The band gap is 3.45 eV for Li2In2GeS6, 2.6 eV for PrSF, 2.56 eV for Rb2Sn4S9, 4.14 eV for magnesium thioaluminate (MgAl2S4), 1.5 eV for CuLaPbS3 and 2.55 eV for gadolinium sesquisulfide (Gd2S3).